Some typical values of the band gap are 0 eV for Cr5B3, 0 eV for B4Ru4Sc, 5.79 eV for RbZn2BBr2O3, 0 eV for B4Ir4Tm, 5.1 eV for SnB2O3F2 and 0 eV for LuB2C2.